Reported measurements

compound & method & unit cell \\
\hline
Zn2AsHO5 (Pnnm, powder, 295 K) & experiment & a = 8.32 Å, b = 8.53 Å, c = 6.06 Å \\
KLiP2O6 (C2/c) & experiment & 14.1 Å³ per atom \\
CuCr1.7Ti0.3Se4 (Fd-3m) & experiment & a = 10.37 Å \\
KVS2O9 (P212121) & experiment & a = 4.95 Å, b = 8.7 Å, c = 16.27 Å, 13.5 Å³ per atom \\
FeSnF6 (R-3, powder) & experiment & a = 5.27 Å \\
NdCo2As2 (I4/mmm, powder, 295 K) & experiment & a = 4.01 Å, c = 10.08 Å \\
Lu2MnS4 (Fd-3m) & experiment & a = 10.92 Å, 23.3 Å³ per atom \\
LuTl3 (Pm-3m) & experiment & a = 4.64 Å \\